Experimental results

formula & method & unit cell \\
\hline
La1.2Sr2.7IrO7.35 (R-3m, powder, trigonal n=2 hexagonal perovskite-related, 300 K) & experiment & a = 5.771 Å, c = 18.348 Å \\
K2V3P4O17 (Pna21) & experiment & a = 17.407 Å, b = 11.344 Å, c = 7.296 Å, 13.85 Å³ per atom \\
Ce2Si7 (Cmmm) & experiment & a = 7.089 Å, b = 9.964 Å, c = 4.487 Å \\
LaAlSi (I41md, powder, body-centered tetragonal, LaPtGe-type) & experiment & a = 4.308 Å, c = 14.662 Å \\
LiFeMoClO4 (P21/m) & experiment & 15.05 Å³ per atom \\
InBi (P4/nmm, 15 K) & experiment & a = 4.959 Å, c = 4.84 Å \\
C8H8N18O8 (P-1, 85 K) & experiment & a = 7.539 Å, b = 7.872 Å, c = 7.974 Å \\
C5H13O3N3 (P-1, 120 K) & experiment & 9.02 Å³ per atom \\